{"formula": "ZnS (F-43m, film, zinc blende, UV-Vis absorption)", "source": "experimental", "band gap [eV]": 3.54}
{"formula": "Al0.88In0.12N (P63mc, 86 nm, spectroscopic ellipsometry)", "source": "experimental", "band gap [eV]": 4.56}
{"formula": "Cs2TlAgCl6 (Fm-3m)", "source": "experimental", "band gap [eV]": 2.0}
{"formula": "CuNbO3 (C2/m, powder, diffuse reflectance)", "source": "experimental", "band gap [eV]": 1.89}
{"formula": "Zn2Te3O8 (C2/c, optical absorption)", "source": "experimental", "band gap [eV]": 3.75}
{"formula": "LaGaS2O (Pbcm, diffuse reflectance)", "source": "experimental", "band gap [eV]": 3.0}
{"formula": "Sr2CdGe2S6O (P-421m, optical)", "source": "experimental", "band gap [eV]": 2.95}
{"formula": "Ga2O3 (C2/m, film, beta, monoclinic, UV-vis transmission)", "source": "experimental", "band gap [eV]": 4.93}